What is the band gap of NaAu(IO₃)₄? It is 2.6 eV. Consider Sr0.95Ti0.995Cu0.005O3, which has a band gap of about 3.3 eV.